Consider iridium(III) iodide (IrI3), which has a forbidden gap of around 1.49 eV. Nb0.6Ir0.4 is a metal, with no forbidden gap. Ir3Lu is a metal (E_g = 0 eV). Iridium(IV) sulfide exhibits a forbidden gap of 0.9 eV. With a forbidden gap of approximately 0.15 eV, barium iridium trioxide is a narrow-gap material. EuRhIn is a metallic conductor, and has no forbidden gap. It takes 3.05 eV to lift an electron across the forbidden gap of LiBa2InS4. The forbidden gap of CoIn8Y2 is 0 eV, as it is metallic. It takes 3.02 eV to lift an electron across the forbidden gap of InGaZn9O12. CePd2In is a metal, with no forbidden gap.